Measured properties

C6H16O3N2Cl2 (P21, 293 K) | lab-measured | unit cell 8.8 Å³ per atom
C2H3 (P-1, 80 K) | lab-measured | unit cell 7.9 Å³ per atom